Another example is K10Zn4Ge4S17, with a forbidden gap of around 3.34 eV.

Ca2ZnN2 is a semiconductor whose forbidden gap is 1.6 eV.

LaZn11 is a metal ($E_g$ = 0 eV).

CsZnYSe3 ($E_g$ = 2.41 eV) is a semiconductor.

The valence and conduction bands of CsZnErSe3 are separated by 2.63 eV.

What is the forbidden gap of RbZnAgS2? It is about 2.05 eV.